The energy gap of Bi₃O₄Cl is around 2.8 eV.

In(PO₃)₃'s energy gap is about 5.6 eV.

Fe₂O₃ and Bi₂YO₄Cl have energy gaps of 2.2 and 2.5 eV, respectively.

V₂PbO₆ is a semiconductor whose energy gap is about 2.6 eV.

BiOBr0.625I0.375 is a semiconductor with an energy gap of around 1.84 eV.